Laboratory data

## Rb2PtI6 (Fm-3m, powder)
Experimental results
band gap: 1.33 eV

## HfO2 (P21/c)
Experimental results
band gap: 5.9 eV

## In1.98Sn0.02O3 (Ia-3, doped, photoluminescence, 300 K)
Experimental results
band gap: 2.81 eV

## CuInS2 (I-42d, nanostructure, absorption edge of a dispersion in toluene)
Experimental results
band gap: 1.46 eV

## Zn0.9Mn0.1S (F-43m, nanostructure, UV-visible absorption)
Experimental results
band gap: 3.38 eV

## Y3GaS6 (Cmc21, powder, optical absorption edge)
Experimental results
band gap: 2.88 eV

## Fe0.17ZrSe2 (P-3m1, doped, 1T (CdI2 type), Fe intercalated, diffuse reflectance)
Experimental results
band gap: 0.44 eV

## OsSbS (P21/c, powder, handbook value, 300 K)
Experimental results
band gap: 1.2 eV

## Sr0.98Ba0.02SnO3 (Pnma, optical absorption edge)
Experimental results
band gap: 3.97 eV

## Eu(MgBi)2 (P-3m1, powder, thermal gap from Arrhenius fit of intrinsic resistivity (fit range above room temperature))
Experimental results
band gap: 0.3 eV

## La2CdS4 (I-43d, optical, 300 K)
Experimental results
band gap: 2.6 eV

## Ca3Co2O6 (R-3c, film, UV-visible absorption)
Experimental results
band gap: 1.35 eV

## In0.8Ga0.2As (F-43m, zinc blende, photoluminescence, 300 K)
Experimental results
band gap: 0.51 eV

## Sb2Se1.8S1.2 (Pnma, optical absorption)
Experimental results
band gap: 1.29 eV

## Ca2GeGa2S6O (P-421m, optical)
Experimental results
band gap: 3.15 eV

## CrGeTe3 (R-3, ARPES)
Experimental results
band gap: 0.38 eV

## PbClF (P4/nmm, reflection spectroscopy)
Experimental results
band gap: 5.2 eV

## NiS2 (Pa-3, cubic pyrite, optical studies, 300 K)
Experimental results
band gap: 0.3 eV

## ZnO (P63mc, wurtzite)
Experimental results
band gap: 3.38 eV

## CuGa0.95In0.05S2 (I-42d, chalcopyrite, spectroscopic ellipsometry, 300 K)
Experimental results
band gap: 2.41 eV

## GaAs (P63mc, nanostructure, wurtzite, 7 K)
Experimental results
band gap: 1.52 eV

## Cu6Si6O24H12 (R-3, powder, rhombohedral dioptase, hexahydrate, UV-VIS reflectance, 300 K)
Experimental results
band gap: 3.8 eV

## Sn0.99Fe0.01O2 (P42/mnm, room-temperature diffuse reflectance)
Experimental results
band gap: 3.58 eV

## ZnO (P63mc, powder, diffuse reflectance)
Experimental results
band gap: 3.16 eV

## LaErS3 (Pnma, diffuse reflectance)
Experimental results
band gap: 1.6 eV

## LiSi2N3 (Cmc21, powder)
Experimental results
band gap: 6.4 eV

## UO2 (Fm-3m, fluorite)
Experimental results
band gap: 2.0 eV

## NdInO3 (Pnma, ceramic, orthorhombic perovskite, diffuse reflectance spectroscopy)
Experimental results
band gap: 4.13 eV

## Sb4Cl2O5 (P21/c, powder, UV-vis absorption edge)
Experimental results
band gap: 3.4 eV

## In0.1Ga0.9N (F-43m, spectroscopic ellipsometry)
Experimental results
band gap: 2.81 eV

## Ar (Fm-3m)
Experimental results
band gap: 14.15 eV

## LiEuAsS3 (P21/c)
Experimental results
band gap: 2.0 eV